Band gap
- Na2SrSiS4: 3.87 eV
- Na2ZnSnS4: 3.1 eV
- La3NbO7: 3.9 eV
- Nb2P5: 0 eV
- NbRu3: 0 eV
- NbPbS3: 0 eV